Consider KEuSiS4, which has a band gap of around 1.72 eV.

With a band gap of about 0.3 eV, GeV4S8 (F-43m) is a narrow-gap material.

Cs2Sn2S6 is known to have a band gap of approximately 2.44 eV.

Zr0.2Ti0.8S3 (E_g = 1.19 eV) is a semiconductor.